Energy gap
- Li2Ga2GeS6: 3.51 eV
- CrPS4 (C2): 2.0 eV
- Na6CdS4: 2.92 eV
- Pd16S7: 0 eV